Consider PbTe0.45Se0.35S0.2, which has a band gap of approximately 0.34 eV. Cs₂SnAs₂Se₉ has a band gap of approximately 1.45 eV. NaSc(SeO₃)₂ has a band gap of about 5.5 eV. LiAlSe₂'s band gap is approximately 3.6 eV.